With a forbidden gap of about 1.32 eV, TeI (α) is a semiconductor.

E_g(BaNbO(IO₃)₅) = 3.64 eV.

What is the forbidden gap of BiI0.3Br0.7? It is about 0.2 eV.

La₂C₂I₂ has no forbidden gap: it is a metal.

BiOBr0.125I0.875 possesses a forbidden gap of approximately 1.75 eV.

Another example is LiIO₃, with a forbidden gap of about 4.37 eV.